Table 1. Gap of some solids
Material	E_g (eV)
NbTe4	0
Cd0.99Be0.01Te	1.53